NaHfCuSe3 is a semiconductor. Its band gap is about 1.3 eV.

Hf3Ge has no band gap: it is a metal.

HfSiS has a band gap of 0 eV. It is a metal.

The band gap of Ba4Hf1.056Zr2.944S12 is around 1.88 eV.